Q: What ordered moment has been measured for RbCoCl3 (P63/mmc, give or take 0.14, the moment's component along c, at 1.5 K, by neutron diffraction, on a powder, for Co)?
A: 3.2 μB.

Q: What ordered moment has been measured for Eu2Si5N8 (Pmn21, for Eu, 4.5 K)?
A: 7 μB.

Task: give the experimental result for Ca2FeClO3 (P4/nmm, at 4 K, by neutron diffraction, on a powder, for Fe).
Answer: ordered moment 3.9 μB

Q: What ordered moment has been measured for TbH2 (Fm-3m, for Tb, 4.6 K)?
A: 7.6 μB.

Q: What ordered moment has been measured for NdScO3 (Pnma, powder, for Nd, 0.5 K)?
A: 2.1 μB.

Q: What ordered moment has been measured for Pr(MnGe)2 (I4/mmm, for Pr, 10 K)?
A: 1.5 μB.

Q: What ordered moment has been measured for Ba2LaRuO6 (P-1, powder, for Ru)?
A: 2 μB.

Task: give the experimental result for BaFe2Se4 (I4/m, at 2 K, by neutron diffraction, on a powder, for Fe).
Answer: ordered moment 2.1 μB

Q: What ordered moment has been measured for Nd2Zr2O7 (Fd-3m, powder, pyrochlore, for Nd)?
A: 1.1 μB.

Q: What ordered moment has been measured for CrPbO3 (Pm-3m, for Cr)?
A: 1.9 μB.

Task: give the experimental result for SrFe2Se2O (Pmmn, powder, for Fe, 10 K).
Answer: ordered moment 3.5 μB

Task: give the experimental result for PrMnGe (Pmmn, powder, for Mn, 2 K).
Answer: ordered moment 3.3 μB

Task: give the experimental result for Ce0.42La0.58CrGe3 (P63/mmc, hexagonal perovskite, for Cr, 5 K).
Answer: ordered moment 0.9 μB

Task: give the experimental result for DyNi2B2C (I4/mmm, for Dy).
Answer: ordered moment 8.5 μB

Task: give the experimental result for Co0.756Mn0.244 (Fm-3m, for Mn).
Answer: ordered moment -0.11 μB

Q: What ordered moment has been measured for Ho2Ti2O7 (Fd-3m, pyrochlore, for Ho)?
A: 10 μB.